Reported measurements

[lab-measured] TiFe0.96Al0.04 (Pm-3m): unit cell = a = 2.99 Å
[lab-measured] SrCo2Si2 (I4/mmm, powder): unit cell = a = 3.97 Å
[lab-measured] LiFeSi2O6 (P21/c, 200 K): unit cell = 10.3 Å³ per atom
[lab-measured] Y1.8Er0.18Zr0.02O3 (Ia-3, doped, cubic yttria (bixbyite)): unit cell = a = 10.59 Å
[lab-measured] CeSb (Fm-3m): unit cell = a = 6.41 Å
[lab-measured] FeH12C2N2Cl4 (Pccn, 223 K): unit cell = a = 7.19 Å, b = 7.19 Å, c = 19.09 Å, 11.8 Å³ per atom
[lab-measured] Nb2Co3Ga (P63/mmc): unit cell = a = 4.87 Å
[lab-measured] In1.008Pd2.612Cu0.38 (I4/mmm): unit cell = a = 4.12 Å, c = 7.23 Å
[lab-measured] Er2Zr2O7 (Fm-3m): unit cell = a = 5.2 Å
[lab-measured] Sr3SiO5 (P4/ncc): unit cell = a = 6.95 Å, c = 10.76 Å, 14.4 Å³ per atom
[lab-measured] SrLuCuTe3 (Cmcm, 293 K): unit cell = b = 14.39 Å
[lab-measured] K2Co3P4O12F4 (P21/c, 120 K): unit cell = 13.4 Å³ per atom
[lab-measured] Al0.19Ga0.81N (P63mc): unit cell = a = 3.18 Å, c = 5.15 Å
[lab-measured] Ga4Bi2O9 (Pnma, 293 K): unit cell = a = 8.11 Å, b = 11.39 Å, c = 6.71 Å, 10.3 Å³ per atom
[lab-measured] NH16Sn3C6P2O10 (P-1, 110 K): unit cell = 10.5 Å³ per atom
[lab-measured] (Y0.2Dy0.2Ho0.2Er0.2Yb0.2)3Al5O12 (Ia-3d, powder, cubic garnet): unit cell = a = 11.99 Å
[lab-measured] Y0.7Bi0.3FeO3 (Pnma, orthorhombic perovskite, Pnma setting, 300 K): unit cell = a = 5.31 Å, b = 5.59 Å, c = 7.64 Å
[lab-measured] Er2CoGa8 (P4/mmm): unit cell = a = 4.21 Å
[lab-measured] CaSiO3 (P21/c): unit cell = 13.3 Å³ per atom
[lab-measured] Tl2S (P-3m1): unit cell = a = 4.05 Å, c = 6.06 Å, 28.7 Å³ per atom
[lab-measured] CuH14C4N2Cl4 (P21/c): unit cell = 11.2 Å³ per atom
[lab-measured] W0.99Ta0.01Se2 (P63/mmc, doped, 2H): unit cell = a = 3.29 Å, c = 12.96 Å
[lab-measured] H5ClO6 (Pna21, 150 K): unit cell = a = 7.91 Å, b = 10.54 Å, c = 5.95 Å, 10.3 Å³ per atom
[lab-measured] H7CSeN3O4 (P21/c, 293 K): unit cell = 9.9 Å³ per atom
[lab-measured] NaPH2O4 (P21/c, 30 K): unit cell = 10.4 Å³ per atom
[lab-measured] NdTl(MoO4)2 (P4/nnc, 295 K): unit cell = a = 6.3 Å, c = 9.52 Å
[lab-measured] C6H6NO3 (P-1, 298 K): unit cell = 9.7 Å³ per atom
[lab-measured] Cr3S4 (C2/m, powder): unit cell = b = 3.43 Å
[lab-measured] SrIr2B2 (Fddd): unit cell = a = 6.03 Å
[lab-measured] GeH4 (P212121, powder, 5 K): unit cell = b = 7.36 Å
[lab-measured] SmCoO3 (Pnma, powder, orthorhombic perovskite, Pbnm setting, 300 K): unit cell = a = 5.29 Å, b = 5.35 Å, c = 7.5 Å
[lab-measured] K2Dy4Cu4S9 (C2/m): unit cell = 21.2 Å³ per atom